For AgHgPS4, the bandgap is 2.63 eV. The accepted value for the bandgap of PuS is approximately 0.24 eV.